Forbidden gap
- distrontium titanate: 3.52 eV
- barium metatitanate (BaTiO3): 3.22 eV
- GeIrTi: 0 eV
- MgTi(NiSb)2: 0.22 eV